V₂PbO₆ possesses an energy gap of 2.6 eV. How wide is the energy gap in Al0.25Ga0.25In0.5P? It's approximately 2.25 eV.